Laboratory data

| formula | unit cell, lab-measured |
|---|---|
| Ag2.16Ga0.84 (P-62m) | a = 7.771 Å, c = 2.879 Å |
| CS2N2Cl (P-1, 293 K) | 18.45 Å³ per atom |